Measured properties

[experimental] K2SrTa2O7 (I4/mmm): unit cell = a = 3.99 Å, c = 21.79 Å, 14.4 Å³ per atom
[experimental] UIr3 (Pm-3m): unit cell = a = 4.02 Å